Table 9. Band gap of some solids
Material	E_g (eV)
GeO₂ (rutile)	4.68
Sr₁₈Ge₉O₅S₃₁	3.61
CuY₃GeS₇	2.12
GeRh	0